| Compound | Bandgap (eV) |
|---|---|
| K3Ta2S11 | 2.21 |
| SbTaO4 | 3.7 |
| CoTa2O6 | 3.22 |
| K3Ta2AsS11 | 2.21 |
| TaV2 | 0 |
| Mo6S8Tb | 0 |